It takes about 1.0 eV to lift an electron across the band gap of SrB6.

BaSr2Sc2Cu2S2O5 exhibits a band gap of 3.21 eV.

With a band gap of 4.7 eV, SrGa2O4 is a wide-gap material.

With a band gap of about 1.88 eV, Sr2InO3CuSe is a semiconductor.